How wide is the band gap in SbTeI? It's 1.28 eV.

The band gap is 0.28 eV in AgPbBiTe3, against 0.14 eV in SnTe(PbSe)4.

Ge8Sb2Te11 is a semiconductor whose band gap is about 0.58 eV.